The conduction band of Cs2NaY0.997Ce0.003Br6 lies approximately 6.16 eV above its valence band.

The band gap in Ce₄Se₃O₄ amounts to about 1.69 eV.

For cerium dicarbide, the band gap is zero.

For CeCoSi₃, the band gap is zero.